Laboratory data

In the laboratory, Zn (P63/mmc) shows a shear modulus of 40.1 GPa.
According to lab measurements, MgZn2 (P63/mmc) has a shear modulus of 32.6 GPa.
According to lab measurements, Sc2O3 (Ia-3, on a polycrystal) has a shear modulus of 90.5 GPa.
According to lab measurements, Sr2RuO4 (I4/mmm, 295 K) has a shear modulus of 66.79 GPa.
In the laboratory, Cu (Fm-3m, 0 K) shows a shear modulus of 51.12 GPa.
In the laboratory, Ca0.983Sr0.017CO3 (Pnma) shows a shear modulus of 35.8 GPa.
In the laboratory, Si0.929Al0.071O1.972H0.016 (P42/mnm) shows a shear modulus of 207 GPa.
In the laboratory, SnGe3Te4 (R3m) shows a shear modulus of 16.5 GPa.
According to lab measurements, ZnFe2O4 (Fd-3m) has a shear modulus of 62.5 GPa.
According to lab measurements, AlN (P63mc, polycrystal) has a shear modulus of 130 GPa.
In the laboratory, Sc (P63/mmc) shows a shear modulus of 30.6 GPa.
In the laboratory, Fe0.696Mn0.290C0.014 (Fm-3m, fcc austenite (gamma), 300 K) shows a shear modulus of 65.4 GPa.
According to lab measurements, Ti3AlC2 (P63/mmc, 295 K) has a shear modulus of 124 GPa.
According to lab measurements, NbCr2 (Fd-3m) has a shear modulus of 79.6 GPa.
In the laboratory, Pr (P63/mmc, 4-layer polytype) shows a shear modulus of 14.8 GPa.
According to lab measurements, Ca3AlSb3 (Pnma, polycrystal, 300 K) has a shear modulus of 24.6 GPa.
In the laboratory, V2Al20.2 (Fd-3m, cubic CeCr2Al20-type cage compound, 0 K) shows a shear modulus of 49.5 GPa.
According to lab measurements, MnF2 (P42/mnm) has a shear modulus of 30 GPa.
According to lab measurements, Li0.95Mg0.05 (Im-3m, 298 K) has a shear modulus of 4.4 GPa.
According to lab measurements, TaB2 (P6/mmm, powder) has a shear modulus of 228 GPa.
In the laboratory, Pd (Fm-3m) shows a shear modulus of 44 GPa.
In the laboratory, LaPO4 (P21/c, polycrystal) shows a shear modulus of 51 GPa.
In the laboratory, LaNi5 (P6/mmm, polycrystal, 0 K) shows a shear modulus of 62.34 GPa.
According to lab measurements, Ti2AlC (P63/mmc, 300 K) has a shear modulus of 118.8 GPa.
In the laboratory, Nb2O5 (P2/m, polycrystal, 295 K) shows a shear modulus of 58.5 GPa.
In the laboratory, Mg (P63/mmc) shows a shear modulus of 17.3 GPa.
In the laboratory, Ce (Fm-3m) shows a shear modulus of 13.5 GPa.
In the laboratory, Al2Fe3(SiO4)3 (Ia-3d, polycrystal) shows a shear modulus of 92.1 GPa.
According to lab measurements, SiO2 (P42/mnm) has a shear modulus of 220 GPa.
In the laboratory, Fe (Im-3m, averaged from the elastic constants by Kröner's method, at room temperature, by resonant ultrasound spectroscopy, on a single crystal) shows a shear modulus of 82.2 GPa.
According to lab measurements, ZnSe (F-43m) has a shear modulus of 29.1 GPa.
According to lab measurements, BeAl2O4 (Pnma) has a shear modulus of 160 GPa.